The band gap of Ba0.75Sr1.25ZnWO6 is 3.58 eV.

The valence and conduction bands of Ba2Sb2O2S3 are separated by 2.78 eV.

Eg(Li2BaSnSe4) = 2.18 eV.

BaPb0.75Bi0.25O3 is a metal, with no band gap.

BaY2NiO5 is a semiconductor whose band gap is approximately 2.3 eV.

BaC6 is a metallic conductor, and has no band gap.

Consider Ba2In2Si3O10S, which has a band gap of around 4.64 eV.

BaTa2V2O11 is a semiconductor whose band gap is 2.36 eV.

Ba2InO3F exhibits a band gap of 4.28 eV.

BaZr0.8Sn0.2O3 (Eg = 4.5 eV) is a wide-gap material.